The accepted value for the band gap of CeCd3P3 is 0.75 eV. It takes 2.2 eV to lift an electron across the band gap of Cu6PS5Br. The band gap of TlErP2Se6 is about 2.13 eV. The band gap of Li3PO4 is 8.0 eV. ZnGeP2 possesses a band gap of about 2.2 eV. AsP is a narrow-gap material. Its band gap is 0.23 eV. What is the band gap of LaRu2P2? It has none, as it is a metal. The band gap of B2OsY is 0 eV, as it is metallic. OsZr has a band gap of 0 eV. It is a metal. The band gap in OsSi2 amounts to approximately 1.4 eV.